composition, source, ordered moment [μB]
"Y2Ru2O7 (Fd-3m, powder, cubic pyrochlore, for Ru)", experimental, 1.36
"BaMo(PO4)2 (C2/m, with a calculated covalent form factor, at 1.5 K, by neutron diffraction, on a powder, for Mo)", experimental, 1.42
"Co(SbO3)2 (P42/mnm, give or take 0.2, extrapolated to 0 K, by neutron diffraction, for Co)", experimental, 3.3
"PuFe2 (Fd-3m, for Pu)", experimental, 0.39
"PrMgSn (Pnma, polycrystal, for Pr, 2 K)", experimental, 3.03
"PuAs (Fm-3m, for Pu)", experimental, 0.67
"EuCo0.36Ni1.64As2 (I4/mmm, ThCr2Si2-type collapsed tetragonal, for Eu, 5 K)", experimental, 6.9
"Pu2O3 (P-3m1, below 19 K, by neutron diffraction, on a polycrystal, for Pu)", experimental, 0.6
"BaLa2MnS5 (I4/mcm, powder, for Mn, 7 K)", experimental, 4.21
"DyMn2O5 (Pbam, orthorhombic Pbam (weakly distorted to Pm), LT commensurate magnetic phase, for Mn, 2 K)", experimental, 1.88
"UPtGa5 (P4/mmm, tetragonal, for U)", experimental, 0.25
"NdSb (Fm-3m, give or take 0.2, for Nd)", experimental, 2.9